Ti0.875V0.125O2 is a semiconductor whose band gap is 2.59 eV. Eg(Ti0.995V0.005O2) = 3.21 eV. Rb1.56Ni0.78Ti7.22O16 is known to have a band gap of approximately 2.45 eV. TiSnO3 exhibits a band gap of 1.82 eV. The band gap of PtTi3 is 0 eV, as it is metallic. The band gap in Gd4Ti(SeO)4 amounts to 0.38 eV.